Na₂CuSbS₃ is known to have a band gap of 1.8 eV. RbHfCuSe₃ is a semiconductor whose band gap is 1.2 eV.